- Mo5SiB2 (I4/mcm): unit cell (lab-measured) a = 6.03 Å, c = 11.07 Å
- Na8.5Al0.5Si1.5S8 (Cc, monoclinic Na9(AlS4)(SiS4) type): unit cell (lab-measured) a = 17.57 Å, b = 13.54 Å, c = 14.25 Å
- NbSe2 (P63/mmc): unit cell (lab-measured) a = 3.45 Å, c = 12.55 Å
- K0.94Ca0.02Na0.01Cu2.03Zn0.02Fe0.01S2.05O10H2.59 (C2/m, 293 K): unit cell (lab-measured) a = 8.94 Å, b = 6.25 Å, c = 7.6 Å
- MgC2S2(OF)6 (R-3, powder): unit cell (lab-measured) a = 5.05 Å, c = 31.03 Å
- Ti1Al2.952Fe0.048 (I4/mmm): unit cell (lab-measured) a = 3.85 Å, c = 8.6 Å
- K2SiAs2 (Ibam): unit cell (lab-measured) a = 7 Å
- Cu0.01Bi2Se2S (Pnma): unit cell (lab-measured) a = 11.66 Å, b = 4.07 Å, c = 11.45 Å
- Er2O2Se (P-3m1, 100 K): unit cell (lab-measured) c = 6.74 Å
- C36H32O4 (P-1, 293 K): unit cell (lab-measured) a = 8.5 Å, b = 9.22 Å, c = 10.15 Å
- MnAuSn (F-43m): unit cell (lab-measured) a = 6.33 Å
- C5H6O2N3Cl (P-1, 100 K): unit cell (lab-measured) 10.4 Å³ per atom